formula	unit cell (measured)
KPt2S3 (R-3m)	a = 7.01 Å, c = 19.14 Å, 22.63 Å³ per atom
CuC32N8F16 (P-1, 173 K)	11.89 Å³ per atom
Ba2YFe3O8 (P4/mmm, powder, 295 K)	a = 3.917 Å, c = 11.825 Å
ScReAl (P63/mmc)	a = 5.274 Å
LaMn2Si0.1Ge1.9 (I4/mmm, 295 K)	a = 4.192 Å, c = 10.962 Å
KCd4P3 (R-3m, 200 K)	a = 4.353 Å, c = 35.381 Å, 24.20 Å³ per atom
Ca2SiO4 (Pnma, ceramic, gamma (olivine type))	a = 5.076 Å, b = 11.214 Å, c = 6.758 Å
CeAl7Au3 (R-3c)	a = 8.105 Å, c = 21.1 Å, 18.19 Å³ per atom